Measured properties

| formula | unit cell, measured |
|---|---|
| Nb3I8 (R-3m, rhombohedral layered breathing kagome, hexagonal setting) | a = 7.6 Å, c = 41.715 Å |
| ThTeO (P4/nmm, 100 K) | a = 4.117 Å, c = 7.529 Å, 21.27 Å³ per atom |
| CdI2 (R3m) | a = 4.24 Å, c = 123.03 Å, 35.47 Å³ per atom |
| Er0.25Y0.75FeO3 (Pnma, 295 K) | a = 5.598 Å |
| TlZnSClO4 (P21/c) | 17.54 Å³ per atom |
| MgV2O5 (Cmcm) | a = 3.692 Å |
| Mg54Ag17 (Immm) | a = 14.209 Å, b = 14.24 Å, c = 14.663 Å, 20.89 Å³ per atom |
| C8H8N3O4 (C2, 295 K) | 10.09 Å³ per atom |
| NaTlO2 (R-3m, powder) | a = 3.35 Å, c = 16.5 Å |
| PoO2 (Fm-3m) | a = 5.637 Å, 14.93 Å³ per atom |
| Mn2N0.914 (Pbcn) | a = 4.54 Å, b = 5.663 Å, c = 4.904 Å |
| Ag0.9Pt1.1 (Fm-3m) | a = 3.996 Å |
| LuCrO4 (I41/amd) | a = 7.019 Å, c = 6.19 Å, 12.71 Å³ per atom |
| Ba0.928Ca0.072Si2 (Pnma, 295 K) | a = 8.862 Å, b = 6.693 Å, c = 11.472 Å |
| YInGe2O7 (C2/m) | a = 6.829 Å, b = 8.884 Å, c = 4.904 Å |
| NdTe2 (P4/nmm) | a = 4.413 Å, c = 9.026 Å, 29.30 Å³ per atom |
| In2W3O12 (Pbcn) | a = 13.382 Å, b = 9.614 Å, c = 9.713 Å, 18.38 Å³ per atom |
| W10O29 (P2/m, polycrystal) | a = 12.08 Å, b = 3.782 Å, c = 23.62 Å |
| SeN (C2/c) | a = 9.65 Å, b = 9.73 Å, c = 6.47 Å |
| GdS2 (P21/c) | c = 7.879 Å |
| NiS2 (Pa-3, powder) | a = 5.675 Å |
| H6C5N3Cl (P21/c, 293 K) | 10.92 Å³ per atom |
| CH4N8 (P21, 200 K) | 10.18 Å³ per atom |
| C5H5N (P-1, 123 K) | 9.45 Å³ per atom |